Forbidden gap
- Ba2Ca(BO2)6: 6.97 eV
- KB3P2S10: 3.49 eV
- FeB: 0 eV
- Cr2B: 0 eV
- LuCo3B2: 0 eV
- Nb2B5: 0 eV